Sr₄Ta₂O₉ is a wide-gap material with a band gap of around 4.81 eV. Li0.062Ni0.938O possesses a band gap of 3.89 eV. Yb₂O₃ is a wide-gap material whose band gap is 4.9 eV. Take the band gap of TaON (P21/c) to be 2.4 eV. Lu₂SiO₅ is an insulator whose band gap is approximately 6.6 eV. The valence and conduction bands of Ti0.997V0.003O2 are separated by 3.16 eV.